It takes 0.35 eV to lift an electron across the band gap of FeGa2.466Al0.534.

TiNi2Al is a metal ($E_g$ = 0 eV).

SrCo2Al9 is a metal ($E_g$ = 0 eV).

Al(FeB)2 has no band gap: it is a metal.

MnAlGe is a metallic conductor, and has no band gap.

What is the band gap of LaNiAl? It has none, as it is a metal.

Al2Te3 possesses a band gap of approximately 2.5 eV.

For CePd5Al2, the band gap is zero.

With a band gap of about 0.65 eV, Ca3AlSb3 is a semiconductor.

Take the band gap of LiAlSe2 to be about 3.6 eV.